FeAsS
Band gap: 0.78 eV

Fe2SiSe4
Band gap: 0.66 eV

FeOCl
Band gap: 1.9 eV

Cs2FeAgCl6
Band gap: 1.55 eV